Measured properties

[lab-measured] Fe0.99Mg0.01CO3 (R-3c): elastic constant C14 = 14 GPa
[lab-measured] Bi2Te3 (R-3m): elastic constant C14 = 13.3 GPa